FeZnMo3O8 has a 1.2 eV bandgap.

The accepted value for the bandgap of Sr2FeGe2S6O is 2.24 eV.

For Fe2O3, the bandgap is 2.2 eV.

The valence and conduction bands of ZnFe4CoO8 are separated by around 1.31 eV.